Reported measurements

composition & method & value [J/g] \\
\hline
Ti (Im-3m): Apparent enthalpy of the hcp (alpha) to bcc (beta) transformation of pure Ti near 1165 K: H(bcc) minus H(hcp), positive when bcc lies higher; lower end of the measured range of 89 to 93 J/g & experiment & 89 \\